The bandgap of BiRhO₃ is 1.3 eV. For CeRhSi₂, the bandgap is zero. Mo0.8Rh0.2 has a bandgap of 0 eV. It is a metal. Hf₂Rh is a metal, with no bandgap. The bandgap of LaRhSi₂ is 0 eV, as it is metallic. Ti₂Rh is a metallic conductor, and has no bandgap. For La₅Rh₄, the bandgap is zero. What is the bandgap of CeRh₂As₂? It has none, as it is a metal. For ThRh₃, the bandgap is zero. URh₂Ge₂ is a metal ($E_g$ = 0 eV).